- Fe4CoSiB2 (I4/mcm, tetragonal Cr5B3 type, 5 K): saturation moment per atom (lab-measured) 0.905 μB
- YNi0.25Co3.75Si (P6/mmm, 5 K): saturation moment per atom (lab-measured) 0.3876 μB
- Mn2Co0.7V0.3Al (F-43m, 2 K): saturation moment per atom (lab-measured) 0.215 μB
- CuCr2Se4 (Fd-3m): saturation moment per atom (lab-measured) 0.7243 μB
- Co0.4Mn0.6B (Pnma): saturation moment per atom (lab-measured) 0.5547 μB
- YbGePt (Pnma, along c, 2 K): saturation moment per atom (lab-measured) 0.3667 μB
- EuIn2As2 (P63/mmc, film, layered hexagonal Zintl phase): saturation moment per atom (lab-measured) 1.36 μB
- La2Ni7 (P63/mmc, polycrystal, 5 K): saturation moment per atom (lab-measured) 0.06778 μB
- Co2MnGe (Fm-3m, polycrystal, 4.2 K): saturation moment per atom (lab-measured) 1.25 μB
- Co1.48MnGa1.52 (Fm-3m, 5 K): saturation moment per atom (lab-measured) 0.3125 μB
- Eu0.95Fe4Sb12 (Im-3, 5 K): saturation moment per atom (lab-measured) 0.3009 μB
- Mn2VAl (Fm-3m, full Heusler, 5 K): saturation moment per atom (lab-measured) 0.485 μB
- FeNi3 (Fm-3m, 2 K): saturation moment per atom (lab-measured) 1.226 μB
- Fe0.75Mn0.25Al0.5B (Cmmm, 2 K): saturation moment per atom (lab-measured) 0.36 μB
- EuIn2As2 (P63/mmc, hexagonal, 5 K): saturation moment per atom (lab-measured) 1.4 μB
- MgFe4NiO8 (Fd-3m, 5 K): saturation moment per atom (lab-measured) 0.2132 μB
- UGa2 (P6/mmm, 4.2 K): saturation moment per atom (lab-measured) 1.023 μB
- MnNi2Sn (Fm-3m): saturation moment per atom (lab-measured) 0.97 μB
- CrI3 (R-3): saturation moment per atom (lab-measured) 0.75 μB
- ZrCo2Sn (Fm-3m, polycrystal): saturation moment per atom (lab-measured) 0.45 μB
- U2Fe3Ge (P63/mmc, 2 K): saturation moment per atom (lab-measured) 0.1667 μB
- EuAgAs (P63/mmc, in the basal plane, 2 K): saturation moment per atom (lab-measured) 2.217 μB
- ZnFe5O8 (Fd-3m, 5 K): saturation moment per atom (lab-measured) 0.7193 μB
- Fe1.5Co1.5Si (Fm-3m, 1.8 K): saturation moment per atom (lab-measured) 1.405 μB
- BaFeO3 (Pm-3m, film, cubic perovskite): saturation moment per atom (lab-measured) 0.64 μB
- Mn0.2417Fe0.725Ga0.3333 (P63/mmc, 5 K): saturation moment per atom (lab-measured) 1.469 μB
- YFe10V2 (I4/mmm, 4.2 K): saturation moment per atom (lab-measured) 1.223 μB
- HoCo3B2 (P6/mmm): saturation moment per atom (lab-measured) 1.627 μB
- EuCo1.92As2 (I4/mmm, body-centered tetragonal ThCr2Si2 type, 2 K): saturation moment per atom (lab-measured) 1.537 μB
- NdBeSi0.5O3.5 (P-421m, 2 K): saturation moment per atom (lab-measured) 0.2033 μB
- EuGa4 (I4/mmm, BaAl4-type tetragonal, 2 K): saturation moment per atom (lab-measured) 1.4 μB
- Co0.5Zn0.5Fe2O4 (Fd-3m, 4 K): saturation moment per atom (lab-measured) 0.8286 μB